For Li₂BaSnSe₄, the band gap is about 2.18 eV. The band gap of Ba2As2S4.8Se0.2 is 1.92 eV. SnS0.3Se0.7 is known to have a band gap of 0.91 eV. What is the band gap of Pb0.975Na0.025Se0.5S0.25Te0.25? It is about 0.28 eV. The conduction band of CuSbPbS1.5Se1.5 lies 1.06 eV above its valence band. What is the band gap of tungsten(IV) selenide? It is approximately 1.2 eV. Another example is Hf0.3Ti0.7Se2, with a band gap of 0.1 eV. The band gap is 2.39 eV in KAgPSe₃, against 2.36 eV in Na₂ZnGe₂Se₆. Cadmium(II) selenide (CdSe) has a band gap of 1.74 eV.